ScNiSb
Energy gap: 0.38 eV

nickel tungsten oxide
Energy gap: 2.97 eV

LuNiAl
Energy gap: 0 eV

Ni3CuN
Energy gap: 0 eV